| Material | Band gap (eV) |
|---|---|
| NpIr2 | 0 |
| Ag2Ta4O11 | 3.9 |